The valence and conduction bands of TmCrO3 are separated by 3.29 eV.

The conduction band of Ca2FeClO3 lies about 2.19 eV above its valence band.